Experimental results

- Li2B4O7 (I41cd): elastic constant C66 (measured) 47.4 GPa
- KLiSO4 (P63, 295 K): elastic constant C66 (measured) 14.1 GPa
- MgCO3 (R-3c): elastic constant C66 (measured) 93 GPa
- SiO2 (P3221, 303 K): elastic constant C66 (measured) 39.95 GPa
- GaAsO4 (P3121): elastic constant C66 (measured) 19.2 GPa
- As (R-3m): elastic constant C66 (measured) 50 GPa
- CsNiCl3 (P63/mmc, 295 K): elastic constant C66 (measured) 11.2 GPa
- CaWO4 (I41/a, 4.2 K): elastic constant C66 (measured) 47.7 GPa
- FeCO3 (R-3c, give or take 3, by Brillouin spectroscopy): elastic constant C66 (measured) 59 GPa
- Mn3Sn (P63/mmc, hexagonal kagome, antiferromagnetic, 300 K): elastic constant C66 (measured) 50.8 GPa
- LiNiPO4 (Pnma, 295 K): elastic constant C66 (measured) 75.7 GPa
- La1.86Sr0.14CuO4 (I4/mmm, tetragonal): elastic constant C66 (measured) 58.7 GPa
- GaN (P63mc, wurtzite, 0 K): elastic constant C66 (measured) 115.4 GPa
- ZnP2 (P41212): elastic constant C66 (measured) 52.08 GPa
- GeO2 (P3221): elastic constant C66 (measured) 21.5 GPa
- CaWO4 (I41/a, at 300 K): elastic constant C66 (measured) 45.1 GPa
- BaSO4 (Pnma): elastic constant C66 (measured) 27.66 GPa
- GeO2 (P3121): elastic constant C66 (measured) 21 GPa
- NbSi2 (P6222): elastic constant C66 (measured) 152.2 GPa
- BaTiO3 (P4mm): elastic constant C66 (measured) 134 GPa
- Bi(BO2)3 (C2, 293 K): elastic constant C66 (measured) 66.9 GPa